Gap
- Pd5B2: 0 eV
- La(CoB)2: 0 eV
- YCo3B2: 0 eV
- CeRu3B2: 0 eV
- InBO3: 5.3 eV
- B4NdRh4: 0 eV